Rb3Ta2AsS11 is characterized by a band gap of about 2.21 eV. For Rb2Au2Cd2S4, Eg = 2.81 eV. For RbHfCuS3, the band gap is approximately 1.7 eV. The accepted value for the band gap of Rb3Sb2Br9 is 2.48 eV. PuS is a narrow-gap material whose band gap is 0.24 eV. PuC has no band gap: it is a metal. For Pu, the band gap is zero. For PuPd3, the band gap is zero. How wide is the band gap in Pu3S4? It's approximately 0.5 eV. The band gap of PuRh2 is 0 eV, as it is metallic.